AlBMo has a band gap of 0 eV. It is a metal.

Bi₂MoO₆ possesses a band gap of 2.7 eV.